Laboratory data

Experiments find that CuGaTe2 (I-42d, film, optical absorption) has a band gap of 1.32 eV.

Experiments find that Na2CuSbS3 (P21/c, powder, monoclinic Na2CuSbS3 type, diffuse reflectance spectroscopy) has a band gap of 1.8 eV.

Experiments find that CdSe0.6Te0.4 (P63mc, film, hexagonal, optical absorption) has a band gap of 1.55 eV.

Experiments find that Cd3Se3O10 (P21, UV-vis diffuse reflectance, 298 K) has a band gap of 4.39 eV.